For calcium ruthenium trioxide (CaRuO3), the band gap is zero.

Take the band gap of ruthenium diarsenide (RuAs2) to be around 0.8 eV.

Ru2Sc has no band gap: it is a metal.

Ru2Si3 (orthorhombic) has a 1.08 eV band gap.